Energy gap
- Ba2Cr4GeSe10: 0.64 eV
- La2CrO6: 2.39 eV